| Compound | Bandgap (eV) |
|---|---|
| Gd2MoO6 | 3.28 |
| GdMo6S8 | 0 |